Band gap
- Ba2Cd(BO2)6: 4.59 eV
- Bi4ClI3O4: 1.81 eV
- Sr2MoO4: 0 eV
- CsMoO3(IO3): 3.1 eV
- KOs2O6: 0 eV
- CdO: 0.84 eV
- NaH3(SeO3)2: 4.95 eV
- Li2Nd2Ti3O10: 3.65 eV
- K2Ti4O9: 3.54 eV
- Ba3S(GeOS3): 3.63 eV